Experimental results

compound, source, value [degC]
"TiPd (Pmma): Martensite start temperature (cubic B2 to orthorhombic B19, on cooling) with 5 at.% Hf in place of Ti (Ti45Pd50Hf5), down from 527 degC in undoped TiPd", measured, 460
"AgBr (Fm-3m): Upper critical temperature of the solid miscibility gap in rock-salt Ag1-xNaxBr (Na replacing Ag). The solubility curve is nearly symmetrical about x = 0.506; above this temperature AgBr and NaBr form one solid solution at every x, and below it they separate into Ag-rich and Na-rich phases", measured, 285
"LaNbO4 (I41/a, polycrystal, 99% dense): Temperature of the monoclinic (fergusonite) to tetragonal (scheelite) structural transition with 5% of Nb replaced by As; tetragonal above it (495 degC undoped)", measured, 433
"LaNbO4 (I41/a): Approximate ferroelastic transition temperature (tetragonal scheelite above, monoclinic fergusonite below) of LaNbO4 with no Ta, the starting point of the LaNb1-xTaxO4 series, in which it rises linearly with x", measured, 500
"Ta (Im-3m, polycrystal): Monotectoid temperature of Ta-Hf, at which the Hf-rich bcc solution (24 wt% Ta) decomposes on cooling into hcp Hf (5.5 wt% Ta) and Ta-rich bcc (60 wt% Ta)", measured, 1050
"TiPt (Pmma): Martensite finish temperature (cubic B2 to orthorhombic B19, on cooling) of TiPt with 10% of the Pt replaced by Co (Ti50Pt45Co5), down from 963 degC in undoped TiPt", measured, 855
Sr2Ta2O7 (Cmcm): Ferroelectric Curie temperature (Cmcm to polar Cmc21) of Sr2(Ta1-xNbx)2O7 with all Ta replaced by Nb (x = 1); it rises continuously with Nb content from -107 degC in Sr2Ta2O7 (x = 0), measured, 1342
"TaSe2 (P63/mmc): Temperature below which trigonal prismatic coordination (2H) is stable in TaSe2; on heating past it, polytypes mixing prismatic and octahedral layers become stable, and the fully octahedral 1T form above 880 °C", measured, 800
"W2C (P-31m, polycrystal): Approximate temperature below which the epsilon-Fe2N type (P-31m) form of W2C decomposes eutectoidally to W and WC, with the orthorhombic zeta-Fe2N type (Pbcn) form appearing as a metastable intermediate", measured, 1250
"BaTiO3 (Amm2, powder): Temperature of the ferroelectric orthorhombic (Amm2) to ferroelectric tetragonal transition with 45% of Ba replaced by Sr; lower than the 12 degC of undoped BaTiO3 in the same study", measured, -73
"BaTiO3 (Amm2, powder): Temperature of the ferroelectric orthorhombic (Amm2) to ferroelectric tetragonal transition with 40% of Ba replaced by Sr; lower than the 12 degC of undoped BaTiO3 in the same study", measured, -65
"ZnCu2SnSe4 (I-4, film): Critical temperature of the Cu-Zn order-disorder transition (above it Cu and Zn are random within the Cu-Zn planes) in kesterite Cu2ZnSn(S,Se)4 with about 8% of the Se replaced by S", measured, 195
"AgSbS2 (C2/c, powder): Cation-ordering transition temperature (Ag/Sb-ordered monoclinic alpha to disordered cubic beta), by DTA on heating, with Cd at 2.9% of all atoms (2 Cd replacing Ag + Sb); lowered from 367 degC in Cd-free AgSbS2 (+/-5 degC)", measured, 311
"Ta2C (P-3m1, polycrystal): Carbon-sublattice ordering temperature of Ta2C with about 22% of Ta replaced by Zr: on cooling, disordered beta-(Ta,Zr)2C turns eutectoidally into ordered alpha-(Ta,Zr)2C plus metal and monocarbide. Zr lowers it from 2180 °C (metal-rich side) or 1930 °C (carbon-rich side) in undoped Ta2C", measured, 1820
"CsCl (Fm-3m): Temperature of the transition between the CsCl-type (Pm-3m) and rock-salt (Fm-3m) phases in CsCl with 14 mol% RbCl, lowered from 470 °C in pure CsCl; the second lowest of four disagreeing reports (260-425 °C) on a transition with large hysteresis", measured, 310
"VO2 (P42/mnm, film): Monoclinic-to-rutile (insulator-to-metal) transition temperature on heating of VO2 with 5 at% La replacing V (undoped film: 79.9 degC)", measured, 80.2